Table 7. Band gap of some solids
Material	$E_g$ (eV)
GaZr₂	0
BaZr0.84Fe0.16O3	3.0
Zr₃Tl	0
ZrGeTe₄	0.5